Laboratory data

| composition | value [degrees C], lab-measured |
|---|---|
| BaTiO3 (Pm-3m): Ferroelectric Curie temperature (cubic paraelectric above, tetragonal ferroelectric below) of BaTiO3 with 2.7% of the Ti replaced by Zr; it falls as Zr is added | 124.8 |
| SrTiO3 (Pm-3m): Ferroelectric Curie temperature (cubic to tetragonal on cooling) of SrTiO3 with 60% of the Sr replaced by Ba | 7.5 |
| TePb (Fm-3m): Approximate top of the miscibility gap (consolute temperature) of rock-salt PbTe1-xSex: below it the solid solution unmixes into Te-rich and Se-rich phases, above it PbTe and PbSe mix in all proportions | 350 |
| SrTiO3 (Pm-3m): Temperature of the second-order structural transition, the highest seen up to 1000 degrees C, in SrTi0.25Hf0.75O3 (three quarters of the Ti replaced by Hf), below which the perovskite is distorted (orthorhombic Pnma at room temperature); with a quarter of the Ti replaced it is cubic from room temperature up | 750 |
| BaTiO3 (Pm-3m): Ferroelectric Curie temperature (cubic paraelectric above, tetragonal ferroelectric below) of BaTiO3 with 1.3% of the Ti replaced by Zr; it falls as Zr is added | 129.3 |
| NbPO5 (Pnma, powder): Approximate temperature of the structural transition between the two tetragonal forms of NbPO5: P4/n is found below it and P4/nmm above it (not a transition from the Pnma phase) | 200 |